The forbidden gap in lanthanum orthophosphate (LaPO4) amounts to 8.7 eV.

The accepted value for the forbidden gap of magnesium tungsten oxide is about 4.06 eV.

Ge(SeO3)2 (Eg = 5.27 eV) is an insulator.

Ca3Mn2O7 is a semiconductor whose forbidden gap is 1.29 eV.

CsCa2Nb3O10 exhibits a forbidden gap of 3.65 eV.

The forbidden gap in Sb4Br2O5 amounts to about 3.4 eV.

Consider GAG, which has a forbidden gap of approximately 5.87 eV.

Eg(Bi2ClIO2) = 1.86 eV.

Cd2Re2O7 is a metallic conductor, and has no forbidden gap.

Take the forbidden gap of BiCuOS0.5Se0.5 to be 0.89 eV.